Values from experiment

## CdTe (F-43m, 300 K)
Lab-measured results
linear thermal expansion coefficient: 5 10⁻⁶/K

## UAl2 (Fd-3m, 273 to 573 K)
Lab-measured results
linear thermal expansion coefficient: 14.7 10⁻⁶/K